Values from experiment

composition, source, value [eV]
"SnS2 (P-3m1, 4-layer polytype): Band gap of SnS2 in the 4H polytype (P63mc) instead of the P-3m1 form, from piezoreflectance (the gap itself, not a shift)", experimental, 2.29
"Si (Cmcm): Smallest direct band gap of silicon in the Cmcm open-framework Si24 structure, before any change of phase (absolute value; diamond-cubic silicon has a direct gap of 3.4 eV and an indirect gap of 1.1 eV)", experimental, 1.51
"GaP (P63mc, 4 K): Photon energy of the main near-band-edge emission of zinc blende GaP at 4 K (nitrogen-bound exciton, slightly below the indirect gap), an absolute value. Wurtzite GaP nanowires under the same conditions have their main peak at 2.09 eV, so the emission lies about 0.23 eV higher in zinc blende than in wurtzite", experimental, 2.317
"GaP (F-43m, film): Bowing parameter b of the direct (zone-centre) gap of GaP1-xAsx at room temperature, fitted to samples with As fractions x of 0.61 to 0.93 and the two end compounds; positive b means the gap lies b*x*(1-x) below the straight line between GaP and GaAs", experimental, 0.23
"Na (Im-3m, polycrystal, 295 K): Bulk plasmon energy of bcc Na at a pressure of 16.1 GPa, extrapolated to zero wavevector, up from 5.82 eV at 1.0 GPa (screened by the ion cores, so not the unscreened Drude value)", experimental, 7.3
"Ga2O3 (C2/m, film, 295 K): Energy of the Gd3+ dopant's first excited 4f level (6P7/2) above its 8S7/2 ground state in Gd-implanted beta-Ga2O3 (peak Gd about 5 at.% of the cations), seen as ultraviolet emission at room temperature; an internal transition of the ion, not a band gap or a level measured from a band edge", experimental, 3.92
"AgBr (Fm-3m): Formation energy of AgBr's dominant intrinsic defect, the silver Frenkel pair (one Ag vacancy plus one Ag interstitial); positive means it costs energy", experimental, 1.2
"MgO (Fm-3m, 77 K): Photon energy of the optical absorption peak of the neutral oxygen vacancy (F centre, two trapped electrons) in MgO, at liquid-nitrogen temperature", experimental, 5.03
Si (Cmcm): Fundamental (indirect) band gap of silicon in the diamond-cubic structure (absolute value; down from a quasidirect gap near 1.4 eV in the Cmcm Si24 structure), experimental, 1.1
"GaN (P63mc): Activation energy for diffusion of Be in GaN along the c axis at 1200-1400 degC, in the lower-concentration part of the profile (below a few 1e17 cm-3; assigned to an interstitial-substitutional mechanism with Ga vacancies)", experimental, 2.72
"BaSnO3 (Pm-3m, film): Valence band offset at a single (001) SrSnO3/BaSnO3 interface (not a periodic superlattice), with the valence band maximum of SrSnO3 below that of 3% La-doped BaSnO3 by this amount; SrSnO3 is strained in tension to relaxed BaSnO3", experimental, 0.4
"SiNi2 (Pnma): Activation energy of Ni lattice (not grain-boundary) self-diffusion in Ni2Si between 650 and 910 °C, attributed to a vacancy mechanism on the Ni sublattice. It is the energy to form plus move a Ni vacancy (positive = cost), not the formation energy alone, and the two Ni sites are not distinguished", experimental, 2.48